Pb₁₀Ag₃Sb₁₁S₂₈ is a semiconductor whose energy gap is around 1.39 eV. K₂Pb₃C₃O₉F₂'s energy gap is 4.32 eV. Consider Pb₅S₂I₆, which has an energy gap of 1.8 eV. Eg(Rb₄Pb(PSe₄)₂) = 2.22 eV. For Sr1.3Pb0.7GeSe4, the energy gap is 1.65 eV. What is the energy gap of CsPbBr1.2Cl1.8? It is approximately 2.65 eV.